ZnO0.955N0.045 (P63mc, film, diffuse reflectance) | experimental | band gap 3.12 eV
GaN0.99966C0.00034 (F-43m, film, photoluminescence excitation edge, 10 K) | experimental | band gap 3.31 eV
Sn3N4 (Fd-3m, powder, soft X-ray absorption and emission spectroscopy) | experimental | band gap 1.6 eV
MoSe2 (P63/mmc, film, 3 layers, scanning tunnelling spectroscopy, 5 K) | experimental | band gap 1.32 eV
SnAlBO4 (Pnma, powder, UV/Vis diffuse reflectance) | experimental | band gap 3.69 eV
TlSe (I4/mcm, indirect optical edge, in the basal plane) | experimental | band gap 0.68 eV
PtS (P42/mmc, powder, diffuse reflectance) | experimental | band gap 1.4 eV
La4Se3O4 (Amm2, powder, diffuse reflectance) | experimental | band gap 1.9 eV
GeP (C2/m) | experimental | band gap 0.9 eV
Hg3AsSe4I (P63mc, optical absorption) | experimental | band gap 2.13 eV
IrSb2 (P21/c, polycrystal, from high-temperature transport measurements) | experimental | band gap 0.98 eV
Zn0.96Ga0.04O (P63mc, film, Tauc plot from transmittance) | experimental | band gap 3.28 eV
Mn4Ta2O9 (P-3c1, powder, UV-vis diffuse reflectance) | experimental | band gap 3.5 eV
B6P (R-3m) | experimental | band gap 3.35 eV
GaAs0.983Bi0.017 (F-43m, contactless electroreflectance, 300 K) | experimental | band gap 1.29 eV
KLaGeS4 (P21) | experimental | band gap 3.34 eV
Mg0.375Mn0.625GeN2 (Pna21, wurtzite-type superstructure, orthorhombic, diffuse reflectance, 300 K) | experimental | band gap 2.7 eV
AlN (P63mc, film, wurtzite, XPS energy loss onset) | experimental | band gap 6.18 eV
CaAs3 (P-1, triclinic CaP3-family structure, magneto-infrared reflectivity) | experimental | band gap 0.17 eV
CdCu2SnSe4 (I-42m) | experimental | band gap 0.96 eV
Ga0.6In1.4Se3 (P61, position of the exponential absorption edge (optical pseudogap), in the basal plane, 295 K) | experimental | band gap 2.09 eV
In2O3 (Ia-3, ceramic, diffuse reflectance) | experimental | band gap 2.95 eV
LiNbRu0.000044O3 (R3c, optical absorption, 295 K) | experimental | band gap 3.84 eV
Y2Ir2O7 (Fd-3m, optical conductivity at low temperature) | experimental | band gap 0.4 eV